Table 4. Band gap of some solids
Material	E_g (eV)
dibismuth tritelluride (Bi₂Te₃)	0.15
lithium bismuthate (LiBiO₃)	1.63
SiBiTe₃	0.25
Bi2Te1.584S1.416	0.2